Values from experiment

When Al2P3H18C6N3O12 (P21, 293 K) is measured, the unit cell is 9.77 Å³ per atom.

Researchers measured ZrMn2 (P63/mmc, powder) and found that its unit cell is a = 5.039 Å, c = 8.25 Å.

Researchers measured Pb4Fe3O8Cl (P4/mmm, powder, 295 K) and found that its unit cell is a = 3.915 Å, c = 15.309 Å.

Researchers measured ScH2 (Fm-3m, powder, 298 K) and found that its unit cell is a = 4.783 Å.

When H12PdC6S3I2 (P212121, 296 K) is measured, the unit cell is a = 7.632 Å, b = 12.604 Å, c = 13.027 Å, 13.05 Å³ per atom.

When Ba3CoRu2O9 (Cmcm, 6-layer polytype, powder, 2 K) is measured, the unit cell is a = 5.746 Å, b = 9.918 Å, c = 14.086 Å.

When NdPH5CO7 (P-1, 296 K) is measured, the unit cell is 11.29 Å³ per atom.

Researchers measured CoC6O2N4H4 (P212121, 293 K) and found that its unit cell is a = 6.082 Å, b = 10.182 Å, c = 12.533 Å, 11.41 Å³ per atom.

When CuNi3N (Pm-3m, polycrystal) is measured, the unit cell is a = 3.742 Å.

When La2In (P63/mmc, powder) is measured, the unit cell is a = 5.636 Å, c = 7.065 Å.

Researchers measured ScMnGe (P-62m) and found that its unit cell is a = 6.677 Å.

Researchers measured La (P63/mmc, double hexagonal close-packed (alpha)) and found that its unit cell is a = 3.772 Å.

When GdCu4Au (F-43m, polycrystal, 295 K) is measured, the unit cell is a = 7.143 Å.

When C4H4I (P21/c, 89 K) is measured, the unit cell is 12.92 Å³ per atom.

When RbCdZrF7 (Cmcm) is measured, the unit cell is b = 11.054 Å.

Researchers measured AlPO4 (P3121) and found that its unit cell is a = 4.941 Å, c = 10.95 Å, 12.86 Å³ per atom.